Ag0.5In0.5ZnS2
Band gap: 1.95 eV

NiC2(SN)2
Band gap: 2.5 eV

SnS2
Band gap: 2.2 eV

GeS2
Band gap: 3.4 eV